For Al2Pt, the band gap is zero. Pt has a band gap of 0 eV. It is a metal. What is the band gap of PtGa2? It has none, as it is a metal. The band gap of PtTh is 0 eV, as it is metallic. CePtSi is a metallic conductor, and has no band gap. Au0.5Pt0.5 is a metal, with no band gap.